The accepted value for the bandgap of PrFeO3 is 1.99 eV. Pm has no bandgap: it is a metal. PdCrO2 is a metallic conductor, and has no bandgap. The bandgap of SrPd3O4 is 0.22 eV. The accepted value for the bandgap of palladium diselenide (PdSe2) is 0.4 eV. UPdSn is a metal ($E_g$ = 0 eV). Pd17Se15 is a metal, with no bandgap. LuPd3 is metallic, so its bandgap is 0 eV. The valence and conduction bands of PdPAs are separated by approximately 0.45 eV. CaPd2Ge2 has a bandgap of 0 eV. It is a metal.